(Al0.17Ga0.83)2O3 has a wider band gap (4.98 eV) than copper gallium ditelluride (1.23 eV). Ga0.832In0.168As0.134Sb0.866's band gap is about 0.56 eV. The accepted value for the band gap of manganese thiogallate (MnGa2S4) is approximately 3.47 eV.